| Material | Band gap (eV) |
|---|---|
| Li₂CoSnS₄ | 2.42 |
| Zr₂Co | 0 |
| CoSb₃ | 0.23 |
| CuCo₂O₄ | 1.38 |
| BiCoO₃ | 1.7 |
| Ba₂CoO₂Ag₂Se₂ | 1.49 |